Table 5. Forbidden gap of some solids
Material	E_g (eV)
CH6BF4N3	6.42
chromium monoboride	0
zirconium dodecaboride (ZrB12)	0
manganese monoboride (MnB)	0
Ca2BN2Cl	3.99
lithium metaborate	7.56